In3As1.989P1.011 possesses a bandgap of 0.7 eV.

Mg₂PN₃ has a wider bandgap (5.0 eV) than InAs0.66P0.34 (0.7 eV).

E_g(cobalt triphosphide (CoP₃)) = 0.43 eV.

Dirhodium phosphide is a metal, with no bandgap.

E_g(EuMn₂P₂) = 0.68 eV.

PdPAs is a narrow-gap material with a bandgap of 0.45 eV.

Iron tetraphosphide (FeP₄) has a bandgap of around 0.32 eV.

Zinc germanium phosphide (ZnGeP₂) (E_g = 2.2 eV) is a semiconductor.

CsOs₂O₆ is a metal, with no bandgap.